| Crystal | Eg (eV) |
|---|---|
| YbNi₂Ge₂ | 0 |
| YbC₆ | 0 |
| ZnYb₂S₄ | 2.5 |
| YbCuAl | 0 |
| YbAlB₄ | 0 |
| YbNi₂B₂C | 0 |
| YbMo₆Se₈ | 0 |
| YbAl₂ | 0 |
| NaYbSe₂ | 1.9 |
| Ge₂Pd₂Yb | 0 |